BiBr0.5I0.5 exhibits a band gap of 0.1 eV. Bi2Te2.1Se0.9 possesses a band gap of around 0.33 eV. Ca3Pd4Bi8 is a metal ($E_g$ = 0 eV). Bi3Fe is a metallic conductor, and has no band gap. How wide is the band gap in Bi4BrI3O4? It's 1.78 eV. Bi2ZnOB2O6 is a wide-gap material whose band gap is 3.03 eV. Another example is yttrium palladium bismuthide (YPdBi), with a band gap of 0.1 eV. The band gap of Rb3Bi2Br9 is 2.62 eV. For TmV2BiO8, $E_g$ = 2.61 eV. Consider GdBi2ClO4, which has a band gap of 2.34 eV.